LaHfO2N (Eg = 3.35 eV) is a wide-gap material. With a band gap of approximately 1.2 eV, RbHfCuSe3 is a semiconductor. Mn3As2H26S8N10 has a 2.46 eV band gap. With a band gap of around 2.6 eV, Si6O3H6 is a semiconductor. Eg(RbH) = 4.91 eV. It takes approximately 2.0 eV to lift an electron across the band gap of Mg2CoH5.